Some typical values of the band gap are 1.05 eV for Ag₃CuS₂, 1.0 eV for vanadium tetrasulphide (VS₄), 1.38 eV for Ag₂HgSnS₄, 1.12 eV for In8S2.82Te12.18, 1.8 eV for Na₂CuSbS₃, 2.0 eV for CrPS₄ (C2), 2.08 eV for cerium fluorosulfide (CeSF), 1.7 eV for Cu2ZnSn0.5Si0.5S4, 2.24 eV for GaS0.37Se0.63 and 3.91 eV for Li₆PS₅I.